Measured properties

Researchers measured LaFeAsO (P4/nmm, in the slightly orthorhombic low-temperature phase, for La) and found that its hyperfine field is 0.25 T.
When PrFeAsO (P4/nmm, an average, above the ordering of the Pr moments, at 25 K, by Mössbauer spectroscopy, on a polycrystal, for Fe) is measured, the hyperfine field is 5 T.